Ag2SrGeS4's band gap is approximately 1.73 eV. RuSi0.5Ge0.5 exhibits a band gap of 0.2 eV. E_g(Ag2CdGeS4) = 2.32 eV. Consider cadmium germanium diphosphide, which has a band gap of 1.8 eV.